The energy gap is 3.16 eV for Co2GeO4, 1.25 eV for Ag2BiO3, 2.6 eV for YFeO3 and 8.23 eV for CsBe2BO3F2.